The band gap is 1.88 eV for Ba4Hf1.056Zr2.944S12 and 1.35 eV for Hf2Se3S.